{"formula": "TlSe (I4/mcm)", "source": "experimental", "unit cell": "a = 8.02 Å, c = 6.971 Å, 28.02 Å³ per atom"}
{"formula": "Ba2I2O (Ibam, powder)", "source": "experimental", "unit cell": "a = 7.492 Å, b = 13.909 Å, c = 6.747 Å"}
{"formula": "H6C5SeS3O2 (P21/c)", "source": "experimental", "unit cell": "12.50 Å³ per atom"}
{"formula": "ErNiGe2 (Immm, 293 K)", "source": "experimental", "unit cell": "a = 4.114 Å, b = 8.43 Å, c = 15.741 Å, 17.06 Å³ per atom"}
{"formula": "CeAlGe (I41md, body-centred tetragonal)", "source": "experimental", "unit cell": "a = 4.29 Å, c = 14.74 Å"}
{"formula": "K2Sb4S7 (C2/c)", "source": "experimental", "unit cell": "a = 10.13 Å, b = 7.95 Å, c = 17.63 Å"}
{"formula": "RuC4O4 (P21/c, 293 K)", "source": "experimental", "unit cell": "15.85 Å³ per atom"}
{"formula": "DyAsO4 (I41/amd)", "source": "experimental", "unit cell": "a = 7.06 Å, c = 6.31 Å"}
{"formula": "LiLa2NbO6 (P21/c, powder, 293 K)", "source": "experimental", "unit cell": "a = 5.616 Å, b = 5.767 Å"}
{"formula": "UAgB5O11F (P21/c, 100 K)", "source": "experimental", "unit cell": "11.56 Å³ per atom"}
{"formula": "Ca3Cr2(SiO4)3 (Ia-3d)", "source": "experimental", "unit cell": "a = 11.996 Å"}
{"formula": "Ba(InP)2 (P21/m, 90 K)", "source": "experimental", "unit cell": "a = 9.965 Å, b = 4.179 Å, c = 12.983 Å"}
{"formula": "P2PtO7 (P21/c)", "source": "experimental", "unit cell": "12.11 Å³ per atom"}
{"formula": "Ag2Pt (Fm-3m)", "source": "experimental", "unit cell": "a = 4.024 Å"}
{"formula": "PrMnGe (P4/nmm)", "source": "experimental", "unit cell": "c = 7.308 Å"}
{"formula": "GdNbO4 (C2/c)", "source": "experimental", "unit cell": "c = 5.11 Å"}
{"formula": "MnBr2 (P-3m1)", "source": "experimental", "unit cell": "a = 3.89 Å"}
{"formula": "Cs3Ti2Cl9 (P63/mmc)", "source": "experimental", "unit cell": "a = 7.323 Å, c = 17.998 Å, 29.85 Å³ per atom"}
{"formula": "C7S2N2F5 (C2/c, 90 K)", "source": "experimental", "unit cell": "13.47 Å³ per atom"}
{"formula": "NdTaO4 (C2/c)", "source": "experimental", "unit cell": "13.12 Å³ per atom"}
{"formula": "K2PdC2 (P-3m1, powder, 298 K)", "source": "experimental", "unit cell": "a = 5.106 Å"}
{"formula": "Gd2SO2 (P-3m1, 293 K)", "source": "experimental", "unit cell": "a = 3.853 Å, c = 6.666 Å, 17.15 Å³ per atom"}
{"formula": "H2C3Br (P21/c, 150 K)", "source": "experimental", "unit cell": "13.79 Å³ per atom"}
{"formula": "P3N5 (Imm2, powder)", "source": "experimental", "unit cell": "c = 4.399 Å"}
{"formula": "Rb2Mo2O7 (Ama2, 293 K)", "source": "experimental", "unit cell": "a = 11.889 Å, b = 12.83 Å, c = 10.246 Å, 17.76 Å³ per atom"}
{"formula": "PbSe (Fm-3m, powder, rock salt, 1.2 K)", "source": "experimental", "unit cell": "a = 6.097 Å"}
{"formula": "BaMnO3 (P63/mmc)", "source": "experimental", "unit cell": "a = 5.667 Å, c = 18.738 Å, 13.03 Å³ per atom"}
{"formula": "Tl2Au (I4/mcm)", "source": "experimental", "unit cell": "a = 7.26 Å, c = 5.6 Å, 24.60 Å³ per atom"}
{"formula": "BaTi(BO3)2 (R-3)", "source": "experimental", "unit cell": "a = 5.026 Å, c = 16.397 Å"}
{"formula": "AgGaP2Se6 (P-31c)", "source": "experimental", "unit cell": "a = 6.375 Å, c = 13.32 Å"}
{"formula": "KBiP2S6 (P21, 293 K)", "source": "experimental", "unit cell": "24.25 Å³ per atom"}
{"formula": "SrCaPb (Pnma)", "source": "experimental", "unit cell": "a = 8.509 Å, b = 5.189 Å, c = 9.74 Å"}